KTaO3 (Pm-3m, 4 K): Mode Grüneisen parameter, -dln(frequency)/dln(volume), of the soft ferroelectric zone-centre TO phonon under hydrostatic pressure at 4 K; positive means the mode stiffens on compression by measurement -> value 460 1
LaTiO3 (Pm-3m, film): Ratio c/a of out-of-plane to in-plane pseudocubic lattice parameter of a (001) LaTiO3 film under biaxial tension, coherent on NdScO3 (lattice mismatch +0.58% against the bulk in-plane 3.977 Å; positive is tensile) by measurement -> value 0.992 1
CoCO3 (R-3c): Ratio of orbital to spin angular momentum, |l|/|s| (twice the ratio of orbital to spin magnetic moment), of the ordered Co moment in the canted antiferromagnetic state of CoCO3, from magnetic x-ray diffraction (uncertainty 0.2) by measurement -> value 0.7 1
Er2Si4N6C (P21/c, powder, monoclinic, pseudohexagonal cell): B', third-order Birch-Murnaghan fit up to 21 GPa by measurement -> value 4.5 1